CuSSe has a band gap of 0 eV. It is a metal.

How wide is the band gap in Cu1.10Ga1.09Ge0.91S4? It's 2.49 eV.